Forbidden gap
- CuCl: 3.4 eV
- Cs₂PbI₂Cl₂: 3.04 eV
- Hg₃Se₂Cl₂: 3.2 eV
- Cs₂NaBiCl₆: 3.42 eV